Na₂FeH₄C₅(N₂O)₃ is a semiconductor with a band gap of around 2.45 eV.

Ba1.764H2.529I is known to have a band gap of approximately 3.1 eV.